Gap
- La4As3: 0 eV
- GeAs: 0.8 eV
- LiEuAsS3: 2.0 eV
- FeAsSe: 0.6 eV